CeFe₉Si₄ is metallic, so its band gap is 0 eV. Al₄SiO₈ is characterized by a band gap of around 7.7 eV. For FeSi₄P₄, the band gap is approximately 1.18 eV. The band gap of TaGe0.5Si1.5 is 0 eV, as it is metallic. Europium orthosilicate is a semiconductor. Its band gap is around 2.5 eV. What is the band gap of Rh₃Si₅Y₂? It has none, as it is a metal.